ThAl₃ is a metallic conductor, and has no bandgap. ThNi₅ has no bandgap: it is a metal. ThGa₂ is a metallic conductor, and has no bandgap. E_g(Ba₂ThS₆) = 2.46 eV. What is the bandgap of CuTh₂? It has none, as it is a metal. Th₂C₃ has a bandgap of 0 eV. It is a metal. K₃Cu₃Th₂S₇ possesses a bandgap of about 2.49 eV. For ThP, the bandgap is zero. What is the bandgap of Th₃As₄? It is approximately 0.43 eV. KThCuS₃'s bandgap is 2.95 eV.